For MnB, the band gap is zero.

Mn₂CoGa is metallic, so its band gap is 0 eV.

The band gap of Mn is 0 eV, as it is metallic.

MnS₂ is a semiconductor. Its band gap is 2.0 eV.

Consider MnSb₂S₄, which has a band gap of approximately 1.0 eV.

The conduction band of NaMnPO₄ lies around 5.18 eV above its valence band.